Bandgap
- CsZnPrTe3: 2.12 eV
- Cs2HfCl6: 5.6 eV
- CsDyZnS3: 3.84 eV
- CsPbBr0.6Cl2.4: 2.79 eV
- CsI: 6.2 eV
- BaCsFe4As4: 0 eV